Table 4. Band gap of some solids
Material	E_g (eV)
BaFe4Sb12	0
Ba2WO5	3.9